What is the band gap of GaSe0.7Te0.3? It is around 1.79 eV.

Gd2SnSe5 exhibits a band gap of 1.7 eV.